$E_g$(Cs2SnCl2.97Br3.03) = 3.59 eV.

How wide is the bandgap in Ca3Cu2O4Cl2? It's about 1.4 eV.

Cs2SnCl4.25Br1.75 is characterized by a bandgap of about 3.77 eV.

Cs2SnCl5.11Br0.89 is known to have a bandgap of around 4.42 eV.

Re6Se8Cl2 is characterized by a bandgap of 1.58 eV.

Gadolinium sesquichloride (Gd2Cl3) is a semiconductor. Its bandgap is 0.85 eV.

Cs5Cu3Cl6I2 is known to have a bandgap of around 3.74 eV.

Lead fluorochloride (PbClF) is characterized by a bandgap of 5.2 eV.

CsPbBr0.3Cl2.7 is a semiconductor with a bandgap of 2.86 eV.

Cesium chloroplatinate has a 2.16 eV bandgap.